Consider Ag2Mo3Te3O16, which has a bandgap of around 2.85 eV.

The conduction band of Ti0.95Zr0.05O2 lies around 2.81 eV above its valence band.

Consider BiB2O4(OH), which has a bandgap of approximately 4.28 eV.

Si2Al4O4N4 ($E_g$ = 5.0 eV) is a wide-gap material.

The bandgap of OV3Zr3 is 0 eV, as it is metallic.

Cd2GeO4 exhibits a bandgap of 3.15 eV.

For CuNb3O8, the bandgap is around 1.3 eV.

With a bandgap of around 2.18 eV, AgGaO2 (β) is a semiconductor.

The valence and conduction bands of CsZn0.25W1.75O6 are separated by 3.5 eV.

Sr2GaSbO6 ($E_g$ = 3.83 eV) is a wide-gap material.